Experimental results

compound	Debye temperature (measured) [K]
Mg3Sb0.4975Bi1.4925Te0.01 (P-3m1, calorimetric)	191
Ni4Sb8.2Sn3.8 (Im-3, calorimetric)	223
Re2Zr (P63/mmc, ceramic, hexagonal MgZn2-type C14 Laves phase, calorimetric)	297
MgSiO3 (R-3, elastic)	943
V0.85Nb0.15 (Im-3m, calorimetric)	364
Ta0.1V0.9 (Im-3m, calorimetric)	341
YCuAs2 (P4/nmm, polycrystal, calorimetric)	265
LuOs2 (P63/mmc, hexagonal Laves C14, MgZn2-type, calorimetric)	270